BaHf0.365Zr0.635S3 possesses a gap of 1.89 eV.

With a gap of 1.96 eV, HfS2 is a semiconductor.

HfNi2Sn has a gap of 0 eV. It is a metal.

Hf0.3Ti0.7Se2 is a narrow-gap material with a gap of around 0.1 eV.